Table 2. Forbidden gap of some solids
Material	$E_g$ (eV)
Gd3Ga3Al2O12	5.96
PbFe12O19	2.3